| Material | Eg (eV) |
|---|---|
| ZnAg | 0 |
| Ag3Sn | 0 |
| AgBiSe2 | 0.6 |
| AgInTe2 | 0.96 |
| LiAg3(RuO3)2 | 0.1 |
| AgCl | 3.2 |
| AgBiO3 | 0.87 |
| AgIn5S8 | 1.8 |
| KAgPSe3 | 2.39 |
| Ag8GeS6 | 1.39 |